compound, source, value [degree]
"LaGaO3 (R-3c): GaO6 octahedral tilt angle about each pseudocubic axis (Glazer a-a-a- angle, not the rotation about the threefold axis) of R-3c LaGaO3 at a hydrostatic pressure of 8.127 GPa; absolute value, barely changed from 6.56(7) degrees at 2.356 GPa", experimental, 6.45